Experimental results

Task: give the experimental result for BaYCo2O5 (Pmma, at 25 K, by neutron diffraction, on a powder).
Answer: direction of the moments along the 3.9 Å axis

Q: What direction of the moments has been measured for Cu5SnU (P63/mmc, at 1.4 K, by neutron diffraction, on a powder)?
A: along c.

Q: What direction of the moments has been measured for DyCrO3 (Pnma, of the Cr moments, for Cr)?
A: along the 7.55 Å axis.

Q: What direction of the moments has been measured for CeCuSi (P63/mmc, by magnetic measurements, on a single crystal)?
A: in the basal plane.

Task: give the experimental result for VBO3 (R-3c, at 4.2 K, by magnetisation measurements, on a single crystal).
Answer: direction of the moments in the basal plane

Q: What direction of the moments has been measured for MnAlGe (P4/nmm, at 2 K, by magnetometry, on a single crystal)?
A: along c.

Q: What direction of the moments has been measured for RbMoOPO4Cl (P4/nmm, by neutron diffraction, on a powder)?
A: in the basal plane.

Task: give the experimental result for RbFe(MoO4)2 (P-3).
Answer: direction of the moments in the basal plane

Q: What direction of the moments has been measured for Cu2MnSnS4 (I-42m, of the Mn moments, tilted from c by 6° to 16°, at 2 K, by neutron diffraction, on a single crystal, for Mn)?
A: close to c.

Task: give the experimental result for As2NiU (P4/nmm, of the U moments, at 7.5 K, by neutron diffraction, for U).
Answer: direction of the moments along c

Q: What direction of the moments has been measured for Ba2Tb2Co4O11 (Pmmm, of the Co moments, at 100 K, by neutron diffraction, on a powder, for Co)?
A: along the 3.87 Å axis.

Task: give the experimental result for ErSi (Cmcm, by neutron diffraction, on a powder).
Answer: direction of the moments along the 4.2 Å axis

Task: give the experimental result for TiFe2 (P63/mmc).
Answer: direction of the moments along c

Task: give the experimental result for UPb3 (Pm-3m, normal to the ferromagnetic planes, at 4.2 K, by neutron diffraction, on a polycrystal).
Answer: direction of the moments along [001]

Task: give the experimental result for EuAuSb (P63/mmc, at 1.6 K, by neutron diffraction, on a single crystal).
Answer: direction of the moments in the basal plane

Q: What direction of the moments has been measured for GdSi2Pt2 (P4/nmm, below 7 K, by magnetic susceptibility, on a single crystal)?
A: in the basal plane.

Task: give the experimental result for Co(SbO2)2 (P42/mbc, by neutron diffraction, on a powder).
Answer: direction of the moments along c

Task: give the experimental result for USi2Pd2 (I4/mmm, down to 12 K, by neutron diffraction, on a single crystal).
Answer: direction of the moments along c

Q: What direction of the moments has been measured for KCeS2 (R-3m, possibly canted out of it by about 10°, at 0.072 K, by neutron diffraction, on a powder)?
A: in the basal plane, perpendicular to a nearest-neighbour Ce–Ce bond.

Q: What direction of the moments has been measured for SmClO (P4/nmm, by magnetic susceptibility, on a single crystal)?
A: along c.

Q: What direction of the moments has been measured for ErCo2Ge2 (I4/mmm, of the Er moments, on a polycrystal, for Er)?
A: in the basal plane.

Q: What direction of the moments has been measured for ZrFe2 (Fd-3m)?
A: along [111].

Q: What direction of the moments has been measured for GdIr2Si2 (I4/mmm, of the Gd moments, for Gd)?
A: in the basal plane.

Task: give the experimental result for Ni3V2O8 (Cmce, below 4 K, by neutron diffraction, on a powder and a single crystal).
Answer: direction of the moments mainly along the 5.9 Å axis